For InCuSnS₄, Eg = 1.52 eV. Cu is a metal, with no forbidden gap. CsCdYSe₃'s forbidden gap is 2.54 eV. For Cs₂Sn₂IBr₅, the forbidden gap is around 1.71 eV.